Values from experiment

formula	value (experimental) [at% In on the Lu site]
LuBO3 (R-3c, powder): In content at which LuBO3 (with 2 at% Eu) synthesised at 780 °C forms almost wholly in the calcite structure (98% calcite, against 6% calcite and 94% vaterite without In); replacing Lu by In favours the calcite phase	10